YIr₂Si₂
Band gap: 0 eV

YBi
Band gap: 0 eV

Y₂Ti₂O₅S₂
Band gap: 1.9 eV

YCrB₄
Band gap: 0.2 eV

YOF
Band gap: 7.2 eV

Y6Ge2.5S14
Band gap: 1.71 eV

Y₂C₂Cl₂
Band gap: 0 eV

Pt₂Y
Band gap: 0 eV

YPd₃
Band gap: 0 eV

YPd₂Si₂
Band gap: 0 eV